The band gap of NbS₂Cl₂ is 1.89 eV.

For Mo₆S₈, the band gap is zero.

K₂Zn₃S₄ is known to have a band gap of around 3.7 eV.

Na₂SrSnS₄ is a wide-gap material whose band gap is 3.12 eV.

NaSbS₂ is characterized by a band gap of approximately 1.73 eV.

E_g(Tl₃SbS₃) = 1.8 eV.